HgIn2Te4
Gap: 0.86 eV

Tl2Hg3Te4
Gap: 0.9 eV

Li2HgSnSe4
Gap: 1.93 eV

KHgC4
Gap: 0 eV

Hg4K
Gap: 0 eV

CdHgC4(SN)4
Gap: 3.27 eV

HgI2 (tetragonal)
Gap: 2.13 eV

Hg3Bi2S2Cl8
Gap: 3.26 eV

Hg3In2Te6
Gap: 0.72 eV

HgSb4S8
Gap: 1.68 eV